The band gap in Cd0.95Mn0.05Te amounts to 1.66 eV. What is the band gap of Cd0.89Mn0.11Te? It is approximately 1.75 eV. La2MnNiO6 possesses a band gap of about 1.4 eV. The accepted value for the band gap of Li2MnO3 is approximately 2.17 eV. The band gap in MnF2 amounts to approximately 9.0 eV. Na2MnGe2Se6 is a semiconductor whose band gap is around 1.93 eV. Take the band gap of MnGa2S4 to be approximately 3.47 eV. The band gap of MnCr2O4 is about 2.5 eV. The accepted value for the band gap of DyMn2O5 is 1.78 eV. Ni3Mn is metallic, so its band gap is 0 eV.